GeV4S8 (F-43m)
Band gap: 0.3 eV

RbGeCl3
Band gap: 3.9 eV